Measured properties

Measurements on Zr5AlSn3 (P63/mcm) yield a unit cell of a = 8.655 Å, c = 5.871 Å, 21.16 Å³ per atom.

Measurements on NiSn2H12O6F6 (P-1, 291 K) yield a unit cell of 11.29 Å³ per atom.

Measurements on TlFeO3 (Pnma) yield a unit cell of a = 5.447 Å, b = 7.793 Å, c = 5.317 Å, 11.28 Å³ per atom.

By experiment, one obtains for Mn0.75Fe0.25NiGe (P63/mmc) a unit cell of a = 4.07 Å, c = 5.29 Å.